What is the band gap of SnTe(PbSe)4? It is 0.14 eV.

$E_g$(Pb2.2Sn0.8O4) = 2.5 eV.

The valence and conduction bands of PbTe are separated by 0.31 eV.

Another example is Ga4Pb4GeS12, with a band gap of 2.35 eV.